Another example is BaBiClO₂, with a band gap of 3.71 eV. BiLa has no band gap: it is a metal. Bi₆Fe₂Ti₃O₁₈ is characterized by a band gap of 2.5 eV. BiGdO₃ is a semiconductor. Its band gap is about 2.25 eV. LaPdBi is a narrow-gap material. Its band gap is 0.05 eV. Ba₂LaBiO₆'s band gap is 1.6 eV.